TiPd (Pmma, polycrystal): Austenite finish temperature (orthorhombic B19 to cubic B2, on heating) of TiPd with 20% of the Ti replaced by Zr (10 at% Zr), lowered from 550 degC in undoped TiPd | measured | value 416 degC
ZnNi (Pm-3m): Peritectoid temperature on the Ni-rich side, above which tetragonal P4/mmm NiZn (50.0 at.% Zn) changes to CsCl-type beta NiZn (51.6 at.% Zn) plus some fcc Ni solid solution; the CsCl type is the high-temperature form | measured | value 804 degC
Pd (Fm-3m): Critical temperature (top) of the solid-state miscibility gap in bulk fcc Pd-Ir, below which concentrated alloys separate into Pd-rich and Ir-rich fcc phases. It belongs to the whole binary system, not the dilute limit, and shows that Ir mixes unfavourably with Pd | measured | value 1476 degC
Ni4Mo (I4/m): Order-disorder critical temperature (ordered D1a to disordered fcc) of Ni4Mo with 2.08 wt.% Cr (2.6 at.%) added at a fixed Ni:Mo ratio of 4:1; lowered from 868 degC without Cr | measured | value 825 degC
TaSe2 (P63/mmc): Temperature above which the octahedral (1T) form of TaSe2 is the stable one, in place of the trigonal prismatic (2H) form stable at low temperature; the change is reversible and passes through mixed-coordination polytypes between 800 and 880 °C | measured | value 880 degC
La (Fm-3m, polycrystal): Transition temperature of lanthanum between the hexagonal (double hcp, P63/mmc) phase, stable below, and the fcc phase, stable above, at ambient pressure | measured | value 310 degC
Sn (Fd-3m, polycrystal): Temperature up to which grey (diamond-cubic, alpha) tin alloyed with a nominal 0.6 wt% Si (about 2.5 at%) stays stable on heating before it turns into white (beta) tin; Si raises this temperature above that of pure grey tin (the value is the temperature itself, not the shift) | measured | value 90 degC
NaMgF3 (Pnma, powder): Temperature of the ferroelastic transition of NaMgF3 from orthorhombic Pnma (Pbnm, stable below) to cubic Pm-3m (stable above) at ambient pressure | measured | value 765 degC
LaNbO4 (I41/a, polycrystal, 96% dense): Temperature of the monoclinic (fergusonite) to tetragonal (scheelite) structural transition with 20% of Nb replaced by As; tetragonal above it (495 degC undoped) | measured | value 156 degC
LaGaO3 (R-3c): Temperature of the first-order transition from the orthorhombic phase to the rhombohedral (R-3c) phase with 1% of La replaced by Sr, lowered from 150 degC in undoped LaGaO3 | measured | value 126 degC
Co (P63/mmc): Approximate temperature of the hcp-to-fcc (reverse martensitic) transformation on heating, in Co-Al alloys with more than 10 at.% Al | measured | value 200 degC
VO2 (P42/mnm, nanostructure): Temperature of the structural (metal-insulator) transition between rutile VO2, stable above it, and the V-V dimerised monoclinic M1 phase, with 9.8% of the V replaced by Zr (68.6 degC undoped) | measured | value 64.3 degC
RbI (Fm-3m): Critical (consolute) temperature below which the rock-salt RbI-RbBr solid solution separates into I-rich and Br-rich phases; the top of the miscibility gap lies at 65% of the I replaced by Br | measured | value 149 degC
BaTiO3 (Amm2, powder): Temperature of the ferroelectric orthorhombic (Amm2) to ferroelectric tetragonal transition with 30% of Ba replaced by Sr; lower than the 12 degC of undoped BaTiO3 in the same study | measured | value -51 degC
TiPt (Pmma, polycrystal): Austenite start temperature (orthorhombic B19 to cubic B2, on heating) of Pt-rich TiPt with 51 at.% Pt (1 at.% excess Pt; kind of point defect not identified), against 1040 to 1045 degC listed for stoichiometric TiPt from the same study | measured | value 1050 degC
TiAl3 (I4/mmm, polycrystal): Temperature at and above which the D023 (ZrAl3-type) structure transforms to the D022 (TiAl3-type) structure on heating when 32% of the Ti is replaced by Zr (strongly hysteretic; it reverts at 600-650 degC on cooling) | measured | value 1100 degC
BiPd (Cmc21): Temperature of the polymorphic transition of BiPd between the monoclinic P21 form (alpha, stable below it) and the orthorhombic Cmc21 form (beta, stable above it) | measured | value 210 degC
TiPd (Pmma): Martensite start temperature (cubic B2 to orthorhombic B19, on cooling) with 5 at.% Nb in place of Ti (Ti45Pd50Nb5), down from 527 degC in undoped TiPd | measured | value 431 degC
Ni4Mo (I4/m): Order-disorder critical temperature (ordered D1a to disordered fcc) of Ni4Mo with 0.41 wt.% Cr (0.52 at.%) added at a fixed Ni:Mo ratio of 4:1; lowered from 868 degC without Cr | measured | value 865 degC
VO2 (P42/mnm, film): Monoclinic-to-rutile (insulator-to-metal) transition temperature on heating of VO2 with 5 at% La replacing V (undoped film: 79.9 degC) | measured | value 80.2 degC
ZrO2 (P21/c, powder): Temperature at which ZrO2 with 10% of its Zr replaced by Ce starts to return from tetragonal to monoclinic on cooling (martensite start, approximate) | measured | value 210 degC
VO2 (P42/mnm, film): Metal-insulator transition temperature (rutile to V-V paired monoclinic order) of a VO2 film doped with 3 mol% Ta; lowered from 57 degC at 1 mol% Ta | measured | value 47 degC
CuPt (R-3m): Order-disorder temperature of equiatomic CuPt: on heating, the L1_1 order (alternating Cu and Pt (111) layers, rhombohedral) gives way abruptly to the disordered fcc solid solution | measured | value 815 degC
TiH2 (Fm-3m): Approximate temperature of the structural transition of TiH2 at ambient pressure between the cubic fluorite phase (Fm-3m, stable above) and the tetragonal phase (I4/mmm, stable below) | measured | value 17 degC